Measured properties

Task: give the experimental result for Li2TiO3 (C2/c, of Li and Ti).
Answer: order-disorder temperature 1430 K